CsCu5Se3 is characterized by an energy gap of around 1.4 eV. CuBi(WO4)2 is characterized by an energy gap of about 1.8 eV.